SrNdCuS₃'s band gap is about 1.94 eV.

The valence and conduction bands of SrHgSnS₄ are separated by about 2.72 eV.

Sr1.3Pb0.7GeSe4 is characterized by a band gap of around 1.65 eV.

The band gap of SrPt₃P is 0 eV, as it is metallic.